Ta5Ge3 is a metal (Eg = 0 eV).

The bandgap of NiTa3S6 is 0 eV, as it is metallic.

For PbTa2V2O11, Eg = 2.24 eV.

The bandgap of Ta3PbS6 is 0 eV, as it is metallic.

With a bandgap of 2.21 eV, K3Ta2S11 is a semiconductor.

The bandgap in LiNb0.25Ta0.75O3 amounts to 4.18 eV.

RhTa is a metal, with no bandgap.

Hg2Ta2O7 is known to have a bandgap of 1.8 eV.

How wide is the bandgap in Sr4Ta2O9? It's 4.81 eV.

CoTa2 is a metal (Eg = 0 eV).